- PdTe2 (P-3m1, powder, trigonal layered CdI2-type, 300 K): B0' from Birch-Murnaghan fit, first run: value (experimental) 6.7 1
- Ti (P63/mmc, powder, 295 K): Pressure derivative dB/dP of the bulk modulus of hcp α-Ti at room temperature, from a third-order Birch-Murnaghan fit with B0 = 117 GPa to volumes up to about 14.5 GPa (positive means stiffening under compression): value (experimental) 3.9 1